As measured, Cr3Cu2SbSSe7 (Fd-3m) is found to have a unit cell of a = 10.42 Å.
As measured, YP (Fm-3m) is found to have a unit cell of a = 5.66 Å, 22.7 Å³ per atom.
CeAuAl3 (I4mm) was studied experimentally, and its unit cell equals c = 10.85 Å.
As measured, C12H14Cl4N4O2Pt (P-1, 173 K) is found to have a unit cell of a = 6.89 Å, b = 7.71 Å, c = 8.2 Å.
HgC4ON2H4Cl2 (P21/c, 295 K) was studied experimentally, and its unit cell equals 13.6 Å³ per atom.
As measured, Sr2Nd(FeO3)3 (C2/c, 80 K) is found to have a unit cell of a = 9.43 Å, c = 13.32 Å.
C14H10 (P21/c, powder, 295 K) was studied experimentally, and its unit cell equals b = 6.01 Å, c = 8.56 Å.
ZrTiSe4 (P2/m) was studied experimentally, and its unit cell equals 23.1 Å³ per atom.
As measured, Bi2Te3 (R-3m, powder, rhombohedral tetradymite, hexagonal setting, 300 K) is found to have a unit cell of a = 4.38 Å, c = 30.5 Å.
HC4N2OF3 (P21/c, 120 K) was studied experimentally, and its unit cell equals 11.4 Å³ per atom.
As measured, MgCO3 (R-3c, 297 K) is found to have a unit cell of a = 4.63 Å, c = 15.02 Å, 9.3 Å³ per atom.
CaLaTiFeO6 (Pnma) was studied experimentally, and its unit cell equals a = 5.5 Å, b = 7.76 Å, c = 5.48 Å.
H4C5NClO2 (Pna21, 100 K) was studied experimentally, and its unit cell equals a = 11.27 Å, b = 12.78 Å, c = 3.78 Å, 10.5 Å³ per atom.
Sr2Li3C6N6O6F (P63/m, 293 K) was studied experimentally, and its unit cell equals a = 6.88 Å, c = 12.07 Å, 10.3 Å³ per atom.
As measured, CaCuAs (P63/mmc, powder) is found to have a unit cell of c = 7.87 Å.
As measured, ZnS (P63mc, nanostructure) is found to have a unit cell of c = 6.26 Å.
EuPt2 (Fd-3m, powder) was studied experimentally, and its unit cell equals a = 7.73 Å.
As measured, Co0.27Pt0.73 (Fm-3m) is found to have a unit cell of a = 3.83 Å.
As measured, LaAlO3 (R-3c) is found to have a unit cell of a = 5.39 Å, c = 13.19 Å, 11.0 Å³ per atom.
CoCrFeMnNi (Fm-3m, fcc random solid solution) was studied experimentally, and its unit cell equals a = 3.59 Å.
As measured, Ce2Al15Ru3 (P63/mcm, 293 K) is found to have a unit cell of a = 13.12 Å, c = 9.1 Å, 17.0 Å³ per atom.
Ni18Bi3AsS16 (I4/mmm) was studied experimentally, and its unit cell equals a = 10.27 Å, c = 10.81 Å, 15.0 Å³ per atom.
BaFe2(PO4)2 (R-3, powder) was studied experimentally, and its unit cell equals a = 4.87 Å, c = 23.36 Å.
As measured, Pd2.456Au0.704Sn0.840 (Pm-3m) is found to have a unit cell of a = 4 Å.
C6H9P2O6N2Cl (P-1, 100 K) was studied experimentally, and its unit cell equals 10.3 Å³ per atom.
As measured, URhIn5 (P4/mmm, tetragonal HoCoGa5-type) is found to have a unit cell of a = 4.62 Å, c = 7.42 Å.
As measured, Sr2Cu3O2Se2 (I4/mmm, powder) is found to have a unit cell of a = 3.97 Å, c = 18.82 Å.
As measured, As2O3 (P21/c) is found to have a unit cell of 16.6 Å³ per atom.
As measured, S (C2/c, 163 K) is found to have a unit cell of 24.6 Å³ per atom.
C3H10ON10 (P-1) was studied experimentally, and its unit cell equals 9.2 Å³ per atom.
As measured, Pb0.955Cd0.045Te (Fm-3m, rock salt) is found to have a unit cell of a = 6.44 Å.
As measured, KVPO5 (Pna21) is found to have a unit cell of a = 12.76 Å, b = 6.36 Å, c = 10.52 Å, 13.3 Å³ per atom.